Reported measurements

CrO2 (P42/mnm, powder, 5 K): Greatest magnetization per cation at 5 K in fields up to 50 kOe, not a saturation moment, with V replacing 30% of the Cr (seemingly antiferromagnetic, with hysteresis; undoped CrO2 saturates at 1.89 muB) by measurement -> value 0.34 muB per cation